Bi2InNbO7 is a semiconductor. Its energy gap is 2.7 eV. It takes 2.8 eV to lift an electron across the energy gap of LaZrO2N. Sm2Ti2S2O5's energy gap is 2.0 eV. With an energy gap of around 2.48 eV, PbSbO2I is a semiconductor.